Table 2. Band gap of some solids
Material	$E_g$ (eV)
Rb2SnCl6	4.42
SnS1.6Se0.4	1.9